CsTl0.9Cl3 possesses a gap of around 2.5 eV. Consider Tl₂Ge₂S₅, which has a gap of 2.6 eV. TlBiP₂Se₆'s gap is around 1.23 eV. TlFeSe₂'s gap is about 0.68 eV.